Some typical values of the band gap are 0.12 eV for GaNb4Se8, 2.0 eV for CuNbO3 (monoclinic), 4.2 eV for magnesium niobate (MgNb2O6), 0 eV for Nb5Sb4, 3.12 eV for NbAgSe2O7, 1.0 eV for niobium pentaiodide, 0 eV for Nb3Te, 2.14 eV for NbCu3Se4, 3.25 eV for cerium orthoniobate (CeNbO4) and 3.35 eV for Ba0.4Sr0.6Nb2O6.